Tl2SnS3 has a wider band gap (1.44 eV) than CsSnI2Br (1.4 eV). Tl2Sn2S5 is known to have a band gap of around 1.17 eV. For FeSn, the band gap is zero. For YbPd2Sn, the band gap is zero. NpSn3 is a metal, with no band gap. SnTe is a narrow-gap material. Its band gap is 0.18 eV. With a band gap of 1.96 eV, Cs2HgSn3Se8 is a semiconductor. Consider BaZnSnSe4, which has a band gap of 1.88 eV. U3Cu3Sn4 is metallic, so its band gap is 0 eV.